| Material | Band gap (eV) |
|---|---|
| CeNi2Sn2 | 0 |
| CeIrIn5 | 0 |
| CeMo2Si2C | 0 |
| CePdIn | 0 |
| CeNi2Si2 | 0 |
| CeTiGe | 0 |
| CeRu4P12 | 0.08 |
| Sr2CeIrO6 | 0.3 |
| Ce3I(SiS4)2 | 2.92 |
| CeO2 | 3.2 |